| Compound | E_g (eV) |
|---|---|
| GdBrH₂ | 2.66 |
| Cs₃Bi₂I₆Br₃ | 2.05 |
| Cs3Bi2Br4.48Cl4.52 | 2.78 |
| CdBr₂ | 4.5 |
| AsSBr | 2.5 |
| Pb2.8SBr1.8I1.9 | 2.29 |